The accepted value for the band gap of Bi12GeO20 is about 3.25 eV. The valence and conduction bands of Tl4GeSe4 are separated by 1.6 eV. It takes approximately 0.64 eV to lift an electron across the band gap of Ba2Cr4GeSe10. For CeCu2Ge2, the band gap is zero. The band gap of K4GeP4S12 is about 3.0 eV. For FeGe, the band gap is zero.